Values from experiment

Ta2Co (I4/mcm, polycrystal): Solid solubility of Al in Ta2Co at 1000 °C: Al content (± 0.24, as % of all atoms) of the Ta2Co phase coexisting with bcc Ta, which the source takes as the phase's furthest reach into Ta-Al-Co. The phase held 29.75 at% Co and 66.09 at% Ta, so Al stands in for about one Co atom in eight. From one alloy, with the phase identified by its composition by measurement -> value 4.16 at% Al